Ta2N
Band-gap energy: 0 eV

TaAgSe2O7
Band-gap energy: 3.55 eV

Zn3Ta2O8
Band-gap energy: 4.5 eV

RbTaN2
Band-gap energy: 2.5 eV